When NbP (I41md, tetragonal, 1.8 K) is measured, the elastic constant C33 is 280 GPa.
Researchers measured SrClF (P4/nmm) and found that its elastic constant C33 is 76.8 GPa.
Researchers measured Gd (P63/mmc) and found that its elastic constant C33 is 71.23 GPa.
Researchers measured SiO2 (C2/c) and found that its elastic constant C33 is 231.6 GPa.
Researchers measured ZrB2 (P6/mmm, 300 K) and found that its elastic constant C33 is 436.1 GPa.
When TeO2 (P43212, 303 K) is measured, the elastic constant C33 is 106.6 GPa.
When Ca5P3O12F (P63/m) is measured, the elastic constant C33 is 185.7 GPa.
When MoS2 (P63/mmc) is measured, the elastic constant C33 is 55.19 GPa.